Mn5Ge3 is a metallic conductor, and has no band gap. For Mn2Ga2S5, the band gap is 1.58 eV. Magnesium antimonide is a semiconductor with a band gap of around 0.82 eV. The band gap of Cd3Mg is 0 eV, as it is metallic. The band gap of MgZn2 is 0 eV, as it is metallic. YMg2Cu9 is a metal, with no band gap.